The gap is 4.6 eV for Sr2SnO4, 3.37 eV for SnC2(SN)2, 3.5 eV for ZnSnO3, 2.44 eV for Cs2Sn2S6, 0.9 eV for Ca2Sn, 1.9 eV for BaMnSnS4, 1.98 eV for Ga2GeSnSe6, 5.1 eV for SnB2O3F2, 1.96 eV for Cs2HgSn3Se8 and 2.0 eV for SiSn2S4.